Rb3Ti3P5O20 possesses a band gap of 3.54 eV.

Pb2BO3Br's band gap is 3.33 eV.

Another example is CuAlGaO4, with a band gap of 1.87 eV.

Al23O27N5 has a 6.2 eV band gap.

Sr2V2O7's band gap is approximately 2.97 eV.

Zn4B6O12Se has a 4.42 eV band gap.